| Material | Band gap (eV) |
|---|---|
| DyVO4 | 3.72 |
| Ba2TeO | 2.93 |
| GdBi2ClO4 | 2.34 |
| Fe2TiO5 | 2.2 |
| LaTaON2 | 2.0 |
| Bi4O7 | 1.82 |
| CaFe2O4 | 1.9 |
| La4Re6O19 | 0 |
| Sr2CdTeO6 | 3.8 |
| La2NiO4 | 4.0 |